Table 9. Energy gap of some solids
Material	E_g (eV)
MoSe₂	1.1
Mo₈P₅	0
La₂Mo₃O₁₂	3.6
MoP	0